Experimental results

| composition | melting point [K], measured |
|---|---|
| MgAu (Pm-3m) | 1423 |